The band gap of Cu2GeS2.4Se0.6 (1.57 eV) is narrower than that of Cu0.665Ga0.635Ge0.36S2 (2.28 eV). What is the band gap of platinum digermanide? It has none, as it is a metal. Cu2PbGeS4 is a semiconductor. Its band gap is 1.55 eV.